The bandgap of Cs3Bi2Br9 (2.54 eV) is narrower than that of CsF (9.9 eV).

Cs2NaY0.997Ce0.003Br6 is an insulator. Its bandgap is 6.16 eV.

For Cs3Bi, the bandgap is 0.5 eV.

Cs3Sb0.96Bi1.04Cl9 is a semiconductor. Its bandgap is 2.83 eV.

Cs2Te is characterized by a bandgap of 3.3 eV.